Measured properties

compound, source, unit cell
"C8H22I6N2Pb (P21/c, 173 K)", experimental, 14.68 Å³ per atom
CeNiZn (P-62m), experimental, "a = 7.141 Å, c = 3.888 Å"
AgB(CN)4 (P-43m), experimental, a = 5.732 Å
"Cs2MgSn3Se8 (P212121, 293 K)", experimental, "a = 7.905 Å, b = 12.766 Å, c = 18.474 Å, 33.29 Å³ per atom"
"V2AsC (P63/mmc, powder)", experimental, a = 3.113 Å
NiCoFe (Fm-3m), experimental, a = 3.569 Å
"Yb5Al17Fe4Si6 (P4/mmm, 296 K)", experimental, "a = 11.433 Å, c = 4.04 Å, 16.50 Å³ per atom"
ZrO (Fm-3m), experimental, "a = 4.62 Å, 12.33 Å³ per atom"
B6O (R-3m), experimental, "a = 5.386 Å, c = 12.319 Å, 7.37 Å³ per atom"
Eu5Si3O12F (P63/m), experimental, "a = 9.548 Å, c = 7.042 Å, 13.24 Å³ per atom"
"BiPd (P21, powder, monoclinic alpha)", experimental, "a = 5.628 Å, b = 10.662 Å, c = 5.675 Å"
"C5H11O5N (Cc, 122 K)", experimental, 8.36 Å³ per atom